Measured properties

CaC6 (R-3m, McMillan) was studied experimentally, and its electron–phonon coupling constant equals 0.6. OsB2 (Pmmn, ceramic, orthorhombic, McMillan) was studied experimentally, and its electron–phonon coupling constant equals 0.41. As measured, TaSe1.48S0.52 (P63/mmc, 2H, McMillan) is found to have an electron–phonon coupling constant of 0.73. As measured, Nb0.85Zr0.15 (Im-3m, McMillan) is found to have an electron–phonon coupling constant of 0.92.